RhSn₂ has a gap of 0 eV. It is a metal.

LaRhSi₃ is a metallic conductor, and has no gap.

ZrRhSi is a metallic conductor, and has no gap.

PuRh₂ is a metal (Eg = 0 eV).